Laboratory data

compound & method & unit cell \\
\hline
InSn2Bi3Se8 (C2/m) & experiment & a = 13.557 Å, b = 4.13 Å, c = 15.252 Å \\
CoSn(BO3)2 (R-3, powder, 300 K) & experiment & a = 4.723 Å, c = 14.911 Å \\
Cs2ZrCu3F12 (P21/m, 125 K) & experiment & 16.13 Å³ per atom \\
Hg2PCl2 (C2/m) & experiment & b = 7.977 Å \\
Ca3VN3 (Cmcm) & experiment & a = 8.544 Å, b = 10.38 Å, c = 5.064 Å \\
C16H8Cl2N2O2 (P21/c, 100 K) & experiment & a = 13.113 Å \\
GeH6C5NCl3 (P21/c, 143 K) & experiment & 14.31 Å³ per atom \\
BaAs2 (Pc) & experiment & 28.99 Å³ per atom \\
Ba2Zn0.94O1.94Cu2Se2 (I4/mmm, 298 K) & experiment & a = 4.206 Å, c = 19.021 Å \\
C4H2KO2 (P21/c, 293 K) & experiment & 12.28 Å³ per atom \\
Cu0.89Ge2.6P2.5 (F-43m) & experiment & a = 5.397 Å \\
AgMo3P2O14 (P21/m) & experiment & 12.81 Å³ per atom \\